Band gap
- BaCu2Ge0.3Sn0.7Se4: 1.57 eV
- In4SnSe4: 1.6 eV